Measured properties

Eu3In15Co2 (P4/mbm, 293 K) | experimental | unit cell a = 14.789 Å, c = 4.394 Å, 24.03 Å³ per atom
C10H20MgO12 (P-1, 296 K) | experimental | unit cell a = 5.568 Å, b = 6.366 Å, c = 11.62 Å
BaBe2Si2O7 (Pnma) | experimental | unit cell a = 9.82 Å, b = 11.67 Å, c = 4.69 Å, 11.20 Å³ per atom
Gd2Ti2O7 (Fd-3m, powder, cubic pyrochlore) | experimental | unit cell a = 10.184 Å
SrAl2 (Imma) | experimental | unit cell a = 4.801 Å, b = 7.905 Å, c = 7.974 Å
P3Au2 (C2/m) | experimental | unit cell 18.77 Å³ per atom
CeRhAs (Pnma) | experimental | unit cell a = 7.535 Å, b = 4.308 Å, c = 7.365 Å
Ba4Ru3O10 (Cmce, powder, 10 K) | experimental | unit cell a = 5.767 Å, b = 13.245 Å, c = 13.064 Å